| Material | Band gap (eV) |
|---|---|
| Cs3Bi0.96Sb1.04Br9 | 2.47 |
| HoNi0.92Sb | 0.15 |
| Ca2GdSbO6 | 4.7 |
| TaFeSb | 0.53 |